Values from experiment

| composition | value [meV], experimental |
|---|---|
| Pd (Fm-3m, surface, (111) face, fcc, 300 K): work function change relative to clean Pd(111), saturation at just under 2.5 ML Cu | -690 |